Laboratory data

Cr (Im-3m, film): Approximate Cu content up to which Cr keeps its bcc lattice as Cu substitutes for Cr in metastable sputtered films; the lattice grows more disordered as Cu is added and turns fcc above this content (not an equilibrium solubility) by measurement -> value 71 % Cu